Table 1. Band gap of some solids
Material	E_g (eV)
TlMo₆S₈	0
Sr₂CaMoO₆	2.7
Mo₆S₃Br₆	1.64
MgMoO₄	4.97